The forbidden gap is 0.9 eV for ZnAs, 0.5 eV for PtAs2, 2.83 eV for La3AsS5Br2 and 0.72 eV for Ga0.5In0.5As.